The gap in Ti0.99Sn0.01O2 amounts to about 3.32 eV.

The gap in LiCu3TiSe4 amounts to about 1.86 eV.